AgLaSiS4 (P21/c)
Band gap: 3.33 eV

lanthanum fluoride sulfide
Band gap: 2.8 eV

LaMg6Ga6S16
Band gap: 3.0 eV

La3Sb4Au3
Band gap: 0.15 eV

lanthanum monotelluride
Band gap: 0 eV

Al2La
Band gap: 0 eV

dilanthanum trisulfide (La2S3)
Band gap: 2.8 eV

LaCo2P2
Band gap: 0 eV

LaPt2Ge2
Band gap: 0 eV

LaRh3
Band gap: 0 eV